Eg(antimony trifluoride) = 4.3 eV.

For lead chloride fluoride (PbClF), the band gap is 5.2 eV.

For Pb2TiOF(SeO3)2Cl, Eg = 3.34 eV.

For yttrium lithium fluoride (LiYF4), the band gap is 10.3 eV.

The accepted value for the band gap of cadmium fluoride is 8.0 eV.

Lanthanum fluoride sulfide is characterized by a band gap of around 2.8 eV.